CrFeAs is a metal, with no forbidden gap.

Another example is BAs, with a forbidden gap of 1.82 eV.

CaPtAs is a metal ($E_g$ = 0 eV).

For NdCoAsO, the forbidden gap is zero.